Ba1.9Eu0.1MgSi2O7 is an insulator. Its band gap is approximately 6.89 eV.

CsBa2Nb3O10 (E_g = 3.25 eV) is a wide-gap material.

KBa2SnS4Cl possesses a band gap of approximately 2.3 eV.

The valence and conduction bands of Ba2AsSbSe5 are separated by 1.43 eV.

E_g(BaCdGeS4) = 2.58 eV.

It takes 1.37 eV to lift an electron across the band gap of Ba2As1.25Bi0.75Se5.